The band gap in CsHfCuS₃ amounts to around 1.7 eV.

The band gap of Hf₂Rh is 0 eV, as it is metallic.

With a band gap of 1.88 eV, BaHf0.176Zr0.824S3 is a semiconductor.

It takes 1.66 eV to lift an electron across the band gap of HfS1.2Se0.8.